Cd(SbO3)2
Band-gap energy: 3.48 eV

Cd0.9Zn0.1Te
Band-gap energy: 1.57 eV